CrFeO3 is known to have a band gap of around 1.67 eV.

The valence and conduction bands of LaCrO3 are separated by 3.21 eV.

Cr2N is metallic, so its band gap is 0 eV.

With a band gap of around 2.8 eV, CrOCl is a semiconductor.

TbCo9Si4 is a metallic conductor, and has no band gap.

CoSbS's band gap is 0.69 eV.

The band gap of CoBi is 0 eV, as it is metallic.

Co2Si is a metal (E_g = 0 eV).

How wide is the band gap in Mg2CoH5? It's approximately 2.0 eV.

What is the band gap of Co? It has none, as it is a metal.